What is the energy gap of elemental thallium (Tl)? It has none, as it is a metal. The conduction band of thallium arsenic selenide lies around 1.3 eV above its valence band. For TlSbP2S6, E_g = 2.34 eV. Tl3TaS4 (E_g = 2.6 eV) is a semiconductor.